With a gap of approximately 1.82 eV, Bi4O7 is a semiconductor. Strontium yttrium niobate (Sr2YNbO6) exhibits a gap of 3.9 eV. Rb2Cd(SeO3)2's gap is 4.75 eV. Eg(CsTi0.5W1.5O6) = 3.5 eV.